The band gap is 3.2 eV for calcium magnesium nitride, 1.8 eV for MgBi2O6, 2.38 eV for MgY2S4, 3.9 eV for LiMgP0.83V0.17O4, 0 eV for CeMg and 8.7 eV for magnesium orthosilicate (Mg2SiO4).